It takes approximately 3.5 eV to lift an electron across the band gap of lanthanum orthovanadate.

Take the band gap of BiB₂O₄(OH) to be about 4.28 eV.